CrO3 has a bandgap of about 2.0 eV.

The valence and conduction bands of Ag2CrO4 are separated by 1.8 eV.

ZnCr2Se4's bandgap is 1.28 eV.

The bandgap in CrSbS3 amounts to about 0.9 eV.

ErCrO3 exhibits a bandgap of about 3.28 eV.

FeCr2O4 is known to have a bandgap of 2.5 eV.

Cr2Ge2Te6 is a semiconductor whose bandgap is about 0.6 eV.

The accepted value for the bandgap of GdCrO3 is around 3.21 eV.

CrB is a metal (E_g = 0 eV).

Cr5Si3 has a bandgap of 0 eV. It is a metal.